What is the band gap of ThP? It has none, as it is a metal. Another example is BP, with a band gap of about 2.0 eV. The band gap in Pb2P2S6 amounts to 2.57 eV. TlBiP2S6 has a wider band gap (1.81 eV) than Cu3PSe4 (1.35 eV). Na3InP2 is a semiconductor. Its band gap is 1.37 eV. What is the band gap of ZrRuP? It has none, as it is a metal. With a band gap of around 0.9 eV, GeP is a semiconductor. The conduction band of ZnGeP2 lies about 2.2 eV above its valence band. TiOsP is a metallic conductor, and has no band gap.